Zn0.88Mn0.12Te exhibits a band gap of 2.32 eV. Take the band gap of FeSb₂Te to be approximately 0.27 eV.